Eg(Cu₂MnSnS₄) = 1.59 eV.

MnSiN₂ is a wide-gap material with a bandgap of 3.5 eV.

The bandgap is 2.41 eV in Rb₂MnP₂Se₆, against 0.68 eV in EuMn₂P₂.

YMnO₃ is known to have a bandgap of about 1.28 eV.

Mn₃Sn has a bandgap of 0 eV. It is a metal.